compound & method & transverse speed of sound [km/s] \\
\hline
Yb (Fm-3m) & experiment & 1.1 \\
Na0.968Ca0.032Al0.968Mg0.032Si2O6 (C2/c) & experiment & 5.1 \\
AgInSe2 (I-42d, ceramic, tetragonal chalcopyrite) & experiment & 1.5 \\
SiO2 (P42/mnm, polycrystal) & experiment & 7.2 \\